Measured properties

composition	value (lab-measured) [J per g of alloy]
Al (Fm-3m): Heat released per gram of alloy when 0.69 at% (0.72 mass%) Si precipitates from solid solution in fcc Al as diamond-cubic Si, in the slow-cooling limit (positive = the solid solution lies higher in enthalpy); about 10% uncertainty	11.3